UPtGa is a metal, with no forbidden gap. For uranium(IV) oxide, $E_g$ = 2.1 eV. What is the forbidden gap of UPd₂Al₃? It has none, as it is a metal. UIr₃B₂ has no forbidden gap: it is a metal. Uranium rhodium germanide is a metal ($E_g$ = 0 eV). The forbidden gap of UIr₂ is 0 eV, as it is metallic. UAu₂Si₂ is a metal, with no forbidden gap. What is the forbidden gap of Ru₂UZn₂₀? It has none, as it is a metal. Uranyl oxide (UO₃) has a forbidden gap of 2.3 eV. What is the forbidden gap of UAsSe? It has none, as it is a metal.